- CdSe (P63mc): Thermal diffusivity (not conductivity) of CdSe with 14% of the Cd replaced by Mg, by the photopyroelectric method; down from 0.047 cm2/s for pure CdSe measured the same way: value (lab-measured) 0.017 cm2/s